| Crystal | Forbidden gap (eV) |
|---|---|
| Rh2O3 (I) | 1.4 |
| RhBi2 | 0 |
| LaRh3Si2 | 0 |
| Rh5Y | 0 |
| rhodium(III) iodide | 1.2 |
| Ce7Rh3 | 0 |